The valence and conduction bands of CsZnGdTe3 are separated by 2.12 eV.

The bandgap of NbTe2 is 0 eV, as it is metallic.

What is the bandgap of TeY? It has none, as it is a metal.

For Zn2Te3O8, $E_g$ = 3.75 eV.